RbGaGeS4 is a wide-gap material whose band gap is about 3.26 eV.

Rb6Ta4S25 is known to have a band gap of 2.35 eV.